The gap is 0 eV for CeAlPd, 0 eV for CeRuSiH, 2.56 eV for Ce6Si4S17, 1.69 eV for Ce4Se3O4, 2.82 eV for Ce3Br(SiS4)2 and 0 eV for CeNi.